Laboratory data

composition	value (lab-measured) [emu/cm3]
MnNi2Ge (Fm-3m, film, 50 K): Saturation magnetization (approximate, at 50 K) of an epitaxial Ni2MnGe film on GaAs(001), elongated along [001] by in-plane epitaxial compression (a = 5.65 A, c = 5.96 A) rather than by uniaxial stress; absolute value, not a change	450
CoPt (P4/mmm, film, 300 K): Room-temperature saturation magnetisation of CuPt-type (L11) CoPt films, 750 ± 50 emu/cm3, higher than the 520 ± 50 emu/cm3 of P4/mmm (L10) films in the same study; the authors caution that the L10 value may be lowered by incomplete saturation at 6 T or by Pt interdiffusion	750
Co23B6 (Fm-3m, film): Room-temperature saturation magnetisation of Co23B6 with about 46% of the Co replaced by Fe, lower end of the 1400-1450 emu/cm3 range over films annealed at 400-700 C (the value itself, not a change; about 880 emu/cm3 is quoted for pure Co23B6)	1400
ZnO (P63mc, film, 295 K): Room-temperature ferromagnetic saturation magnetisation of a ZnO film with 3% Sb, against 0.34 emu/cm3 for the undoped film (at this content the authors think Sb also takes O sites)	0.3
ZnO (P63mc, film, 295 K): Room-temperature ferromagnetic saturation magnetisation of a ZnO film with 2% Sb, against 0.34 emu/cm3 for the undoped film (the authors ascribe it to Zn-vacancy defects, not to isolated Sb on the Zn site)	0.2